How wide is the band gap in SnTe(PbSe)4? It's about 0.14 eV. For Cu2.09Zn1.06Ge0.95Se4, the band gap is around 1.31 eV. In0.4Ga1.6HgSe4 ($E_g$ = 1.99 eV) is a semiconductor. With a band gap of approximately 1.63 eV, Ba2GaSe4 is a semiconductor. What is the band gap of CuIn2Se3.5? It is 1.22 eV. The band gap in zirconium triselenide (ZrSe3) amounts to 1.1 eV. Ga0.6In1.4Se3 ($E_g$ = 2.09 eV) is a semiconductor. The band gap is 2.2 eV in copper zinc silicon selenide, against 1.55 eV in Sn2SbS1.5Se0.5I3. For AgBiSeO, the band gap is 0.95 eV.